UNi2 is metallic, so its band gap is 0 eV. The band gap of USi3 is 0 eV, as it is metallic.